Table 4. Energy gap of some solids
Material	E_g (eV)
In0.4Ga1.6HgSe4	1.99
InCuSnS₄	1.52
AgInTe₂	0.96
Cu0.88Ag0.1InTe2	0.96
InF₃	8.2
In0.93Ga0.07As	0.48
TlInSe₂	1.21
AgInS₂ (chalcopyrite)	1.9
Li₂In₂GeS₆	3.45
AgInSe₂	1.23